Laboratory data

composition & method & static permittivity \\
\hline
Al0.9B0.1N (P63mc, film, along c, 323 K) & experiment & 12 \\
TiCdO3 (R-3, powder, in the basal plane) & experiment & 27 \\
ZrTa2CoO8 (P2/c) & experiment & 24 \\
Sr3LaTa3O12 (R-3m) & experiment & 30 \\
AgCl (Fm-3m, 295 K) & experiment & 11 \\
AsI3 (R-3, in the basal plane) & experiment & 7.9 \\
Al2O3 (R-3c, in the basal plane, at 300 K, by the method of substitution, on a single crystal) & experiment & 9.4 \\
Ba0.75Sr0.25TiO3 (P4mm) & experiment & 1530 \\
La2TiZnO6 (P21/c, polycrystal) & experiment & 34 \\
Bi2Se3 (R-3m, rhombohedral tetradymite, in the basal plane) & experiment & 113 \\
La2TiZnO6 (P21/c, polycrystal, 96% dense) & experiment & 34 \\
KTa0.51Nb0.49O3 (P4mm, in the basal plane, 295 K) & experiment & 6000 \\
CaWO4 (I41/a, in the basal plane, 297.5 K) & experiment & 12 \\
GaS (P63/mmc) & experiment & 8.6 \\
C (Fd-3m, film, diamond) & experiment & 5.5 \\
LiVCuO4 (Imma, along a, 2 K) & experiment & 7.4 \\